## NiWO4 (P2/c, powder)
Experimental results
unit cell: a = 4.6 Å, b = 5.67 Å, c = 4.91 Å

## GaCuTe2 (I-42d, polycrystal, 99% dense)
Experimental results
unit cell: a = 6.02 Å, c = 11.93 Å

## TmClO (R-3m, powder)
Experimental results
unit cell: a = 3.72 Å, c = 27.69 Å

## BaSb2 (P21/m, 293 K)
Experimental results
unit cell: 34.7 Å³ per atom